| Crystal | Band gap (eV) |
|---|---|
| Sr₂V₂Se₃O₁₃ | 2.96 |
| Nb₂Se₃ | 0 |